## CeO2 (Fm-3m, powder, 295 K): Mean Nd–O first-shell distance around Nd on the Ce site in CeO2 with 30 mol% Nd and compensating oxygen vacancies (longer than the mean Ce–O distance of 2.3539 Å in the same sample)
Experimental results
value: 2.4589 A

## AlF3 (R-3c, powder, 295 K): Hexagonal lattice constant c of R-3c AlF3 compressed to 18.3 GPa, down from 12.4456 Å at ambient pressure
Experimental results
value: 12.399 A

## RuO2 (P42/mnm, powder): Mean Mn-O bond length around Mn on the Ru site of RuO2 with 46% of the Ru replaced by Mn (nominally Ru0.5Mn0.5O2), fitted coordination number 5.27
Experimental results
value: 1.912 A

## Si2Ni (Fm-3m, film, (111) face): Contraction of the distance between the first and second Ni layers at the Si-Ni-Si terminated NiSi2(111) surface, relative to the bulk spacing (positive means inward relaxation; uncertainty 0.02 A)
Experimental results
value: 0.05 A